Gd2FeSbO7
Band gap: 2.15 eV

GdRh3C
Band gap: 0 eV

GdPt3Si
Band gap: 0 eV

Gd2SiO5
Band gap: 5.95 eV